Measurements on P3Au2 (C2/m) yield a unit cell of a = 5.863 Å, b = 14.439 Å, c = 4.674 Å.
By experiment, one obtains for K6CdO4 (P63mc) a unit cell of c = 6.655 Å.
Measurements on IrSi3P3 (Cm, 100 K) yield a unit cell of a = 6.59 Å, b = 7.247 Å, c = 5.492 Å.
Measurements on Rb2PdI6 (Fm-3m) yield a unit cell of a = 11.185 Å, 38.87 Å³ per atom.
By experiment, one obtains for Nb0.8Ta0.2Se2 (P63/mmc) a unit cell of a = 3.442 Å, c = 12.65 Å.
By experiment, one obtains for LiCo0.97Cd0.03O2 (R-3m) a unit cell of c = 14.041 Å.
By experiment, one obtains for Zr2AlC (P63/mmc, polycrystal) a unit cell of a = 3.324 Å, c = 14.571 Å.
Measurements on CeCuSe2 (P21/c) yield a unit cell of 22.62 Å³ per atom.
By experiment, one obtains for VGaRu2 (Fm-3m) a unit cell of a = 5.989 Å.
By experiment, one obtains for Ca3TaGa3(SiO7)2 (P321) a unit cell of a = 8.11 Å, c = 4.983 Å.
By experiment, one obtains for TaNi2 (I4/mmm) a unit cell of a = 3.16 Å, c = 7.95 Å, 13.23 Å³ per atom.
Measurements on BaGa4 (I4/mmm) yield a unit cell of a = 4.56 Å, c = 10.81 Å, 22.48 Å³ per atom.
By experiment, one obtains for Eu2Pt3Pb5 (Cmc21) a unit cell of a = 4.615 Å, b = 27.308 Å, c = 7.515 Å.
Measurements on Ba0.05Pb0.95TiO3 (P4mm) yield a unit cell of a = 3.908 Å, c = 4.124 Å.
By experiment, one obtains for C10H24N2ZnO6 (C2, 150 K) a unit cell of a = 9.901 Å, b = 6.349 Å, c = 13.138 Å.
Measurements on BN (F-43m) yield a unit cell of a = 3.617 Å.
By experiment, one obtains for FeGeO3 (C2/c) a unit cell of 11.36 Å³ per atom.
By experiment, one obtains for Co3Sn2S2 (R-3m, powder, rhombohedral shandite, hexagonal setting) a unit cell of a = 5.376 Å, c = 13.155 Å.
Measurements on C10H12CuNa2O16 (P-1, 295 K) yield a unit cell of 10.26 Å³ per atom.
By experiment, one obtains for NaP3H10N2O10 (P21/c) a unit cell of 9.91 Å³ per atom.
Measurements on YCo2 (Fd-3m, cubic Laves phase (C15)) yield a unit cell of a = 7.223 Å.
Measurements on C5H6S2 (P-1, 120 K) yield a unit cell of 11.13 Å³ per atom.
Measurements on H5C2N (P21/c, 293 K) yield a unit cell of 8.02 Å³ per atom.
Measurements on LiGaSi2O6 (P21/c, 273 K) yield a unit cell of 10.08 Å³ per atom.